K2PdBr4
Bandgap: 1.82 eV

KHfCuS3
Bandgap: 1.7 eV

KPbBiSe3
Bandgap: 0.58 eV

KEuPSe4
Bandgap: 1.88 eV

KTa0.5Nb0.5O3
Bandgap: 3.6 eV

K
Bandgap: 0 eV

KSb
Bandgap: 0.9 eV

KCo2As2
Bandgap: 0 eV

KHg2
Bandgap: 0 eV

Kr
Bandgap: 11.61 eV